Laboratory data

Task: give the experimental result for BaCrF5 (P212121).
Answer: unit cell a = 4.945 Å

Q: What unit cell has been measured for CuAu (P4/mmm)?
A: a = 2.811 Å, c = 3.685 Å, 14.56 Å³ per atom.

Task: give the experimental result for BiH16C4N2Cl5 (Aea2, 90 K).
Answer: unit cell a = 17.569 Å, b = 21.664 Å, c = 7.487 Å, 12.72 Å³ per atom

Q: What unit cell has been measured for Na3HoSi2O7 (P63/m, 294 K)?
A: a = 9.423 Å, c = 13.788 Å, 13.59 Å³ per atom.

Q: What unit cell has been measured for KNa2 (P63/mmc)?
A: a = 7.49 Å, c = 12.29 Å, 49.76 Å³ per atom.

Q: What unit cell has been measured for C5HIOS (P21/c, 93 K)?
A: 16.37 Å³ per atom.

Task: give the experimental result for AgGaO2 (R-3m, 3-layer polytype, powder).
Answer: unit cell a = 2.991 Å, c = 18.555 Å

Q: What unit cell has been measured for VTe (P63/mmc)?
A: a = 3.942 Å, c = 6.126 Å, 20.61 Å³ per atom.

Q: What unit cell has been measured for CsFeCl4 (Pnma)?
A: a = 11.71 Å, b = 7.145 Å, c = 9.423 Å, 32.85 Å³ per atom.

Task: give the experimental result for K0.4Ni0.2Mn0.8O2 (Cmcm, powder, orthorhombic P2 layered oxide).
Answer: unit cell a = 2.886 Å, b = 5.001 Å, c = 12.791 Å

Q: What unit cell has been measured for Bi2Te (P-3m1, powder)?
A: c = 17.915 Å.

Q: What unit cell has been measured for CdC4O6N4H4 (P21/c, 150 K)?
A: 11.09 Å³ per atom.

Task: give the experimental result for Ca2Fe2O5 (Pnma, 300 K).
Answer: unit cell a = 5.425 Å, b = 14.784 Å, c = 5.593 Å, 12.46 Å³ per atom

Q: What unit cell has been measured for BH7C4N2O2F2 (P21/c, 120 K)?
A: 9.56 Å³ per atom.

Task: give the experimental result for KCdCO3F (P-6c2).
Answer: unit cell a = 5.135 Å, c = 8.846 Å

Q: What unit cell has been measured for Ba4NbIr3O12 (R-3m, powder, 12L hexagonal quadruple perovskite, hexagonal setting, 300 K)?
A: a = 5.759 Å, c = 28.697 Å.

Task: give the experimental result for HfPtSi (Pnma, powder).
Answer: unit cell a = 6.549 Å, b = 3.883 Å, c = 7.506 Å

Q: What unit cell has been measured for C6H7O4Br (P21/c, 170 K)?
A: 11.14 Å³ per atom.

Q: What unit cell has been measured for CSeClF3 (P21/c, 100 K)?
A: 18.52 Å³ per atom.

Q: What unit cell has been measured for CaCu3Co4O12 (Im-3)?
A: a = 7.123 Å.

Q: What unit cell has been measured for CaGe0.4Si0.6O3 (P-1)?
A: a = 7.128 Å.

Task: give the experimental result for Bi0.88Sm0.12Fe0.98Mn0.02O3 (R3c, rhombohedral perovskite, hexagonal setting, 300 K).
Answer: unit cell a = 5.566 Å, c = 13.788 Å

Task: give the experimental result for VGaNi2 (Fm-3m).
Answer: unit cell a = 5.806 Å, 12.23 Å³ per atom

Task: give the experimental result for CsBa2Nb3O10 (P4/mmm, powder).
Answer: unit cell a = 3.977 Å